For Cr5Ru3, the band gap is zero.

Cr2B5 is a metal, with no band gap.

Chrome carbide (Cr3C2) has a band gap of 0 eV. It is a metal.

CeCoGe3 has a band gap of 0 eV. It is a metal.

CoTeO4 has a band gap of 2.42 eV.

CoHf2 is metallic, so its band gap is 0 eV.